For Pb9Sb22S42, the band gap is 1.48 eV. Cu2PbGeS4 is a semiconductor. Its band gap is 1.55 eV. PbO2 is known to have a band gap of around 1.7 eV. What is the band gap of PbBi2Te4? It is 0.2 eV. Pb3Nb4O13 has a 2.95 eV band gap. $E_g$(Pb0.97Ge0.03Se) = 0.25 eV.